thorium dicarbide (ThC2)
Energy gap: 0 eV

ThPt2
Energy gap: 0 eV

K2Cu2ThS4
Energy gap: 2.17 eV

thorium nitride chloride
Energy gap: 3.79 eV

ThPS
Energy gap: 0 eV

thorium(IV) nitride (Th3N4)
Energy gap: 1.7 eV

AlTh2
Energy gap: 0 eV

Ba2ThS6
Energy gap: 2.46 eV

AgTh2
Energy gap: 0 eV

ThSeO
Energy gap: 1.65 eV